Eu(ZnAs)2
Energy gap: 1.12 eV

Sr2ZnGe2OS6
Energy gap: 3.3 eV

Cu0.7Zn0.3
Energy gap: 0 eV

Gd2TiZnO6
Energy gap: 3.8 eV

CaZn2N2
Energy gap: 1.9 eV

Zn0.07Ga0.93N0.93O0.07
Energy gap: 2.89 eV

Eu2ZnGe2S6O
Energy gap: 2.35 eV

CeZn3P3
Energy gap: 0.37 eV

Zn2PN3
Energy gap: 3.7 eV

Cu2.10Zn1.02Ge0.77Si0.20Se4
Energy gap: 1.41 eV